By experiment, one obtains for CeMn2Si2 (I4/mmm) a unit cell of a = 4.009 Å.